composition, source, unit cell
"Tb2MnNiO6 (P21/c, polycrystal, 295 K)", measured, a = 5.27 Å
"CeBiS2O (P4/nmm, 293 K)", measured, "a = 4.019 Å, c = 13.573 Å"
AlS2NCl4 (Pnma), measured, "a = 10.908 Å, b = 7.291 Å, c = 11.069 Å, 27.51 Å³ per atom"
"Ca2GeO4 (Pnma, 295 K)", measured, "a = 11.392 Å, b = 6.78 Å, c = 5.242 Å, 14.46 Å³ per atom"
Hg2ClO (C2/c), measured, 20.19 Å³ per atom
"LiNi0.6Co0.2Mn0.2O2 (R-3m, powder, layered alpha-NaFeO2 type, hexagonal setting)", measured, "a = 2.865 Å, c = 14.206 Å"
LiTaSiO5 (P21/c), measured, 11.91 Å³ per atom
"H9C5N3 (P21/c, 213 K)", measured, 7.97 Å³ per atom
"SmTiGe (P4/nmm, powder)", measured, "a = 4.077 Å, c = 7.742 Å"
"CeRh2As2 (P4/nmm, CaBe2Ge2-type tetragonal, 300 K)", measured, "a = 4.283 Å, c = 9.865 Å"
"CuC4N10H10Br2 (P-1, 295 K)", measured, 11.06 Å³ per atom
PdS2 (Pbca), measured, "a = 5.46 Å, b = 5.541 Å, c = 7.531 Å, 18.99 Å³ per atom"
Pr2Fe14B (P42/mnm), measured, "a = 8.775 Å, c = 12.218 Å, 13.84 Å³ per atom"
Ca1.99Sr0.01SiO4 (P21/c), measured, "a = 5.508 Å, b = 6.757 Å"
CaMgV2O7 (P21/c), measured, 12.36 Å³ per atom
ZnPd (P4/mmm), measured, "a = 2.899 Å, c = 3.346 Å, 14.06 Å³ per atom"
YGa2 (P6/mmm), measured, "a = 4.2 Å, c = 4.1 Å"
"KB3H8 (P21/m, 221 K)", measured, 10.01 Å³ per atom
"C7H10O6 (P21, 293 K)", measured, 9.11 Å³ per atom
SmRh2 (Fd-3m), measured, "a = 7.505 Å, 17.61 Å³ per atom"
"Hg3OCl4 (P213, powder, cubic, 300 K)", measured, a = 9.234 Å
RbNbO3 (P-1), measured, 17.24 Å³ per atom
GdH2 (Fm-3m), measured, a = 5.303 Å
"Sr(ZnSb)2 (P-3m1, polycrystal)", measured, "a = 4.5 Å, c = 7.716 Å"
"Mo2FeB2 (P4/mbm, powder)", measured, "a = 5.79 Å, c = 3.146 Å"
"Ni0.559Au0.441 (Fm-3m, nanostructure)", measured, a = 3.82 Å
CsTm2Cu3Se5 (Cmcm), measured, "a = 4.094 Å, b = 14.662 Å, c = 17.176 Å, 23.43 Å³ per atom"
"Ca0.694La0.306Fe0.702Pd0.298As2 (I4/mmm, tetragonal 112-type with As square sheets, 120 K)", measured, "a = 3.993 Å, c = 20.415 Å"
Mg0.98Er0.01Na0.01WO4 (P2/c), measured, "a = 4.694 Å, b = 5.675 Å, c = 4.932 Å"
BaZn2As2O8 (P21/c), measured, 15.90 Å³ per atom
"C5H4O4N6 (Pca21, 173 K)", measured, "a = 8.317 Å, b = 7.226 Å, c = 14.148 Å, 11.19 Å³ per atom"
Ba2SnO4 (I4/mmm), measured, "a = 4.13 Å, c = 13.27 Å, 16.17 Å³ per atom"